The band gap of UPt2Si2 is 0 eV, as it is metallic. How wide is the band gap in Hg3Te2UCl6? It's around 2.6 eV. Uranium tetraboride (UB4) is a metallic conductor, and has no band gap. The band gap of U2Co3Si5 is 0 eV, as it is metallic.